Some typical values of the band gap are 2.4 eV for SiSe2, 0 eV for ReSi, 0 eV for W5SiB2, 5.6 eV for MgSiN2, 0 eV for LaIr2Si2 and 0.78 eV for Mg2Si.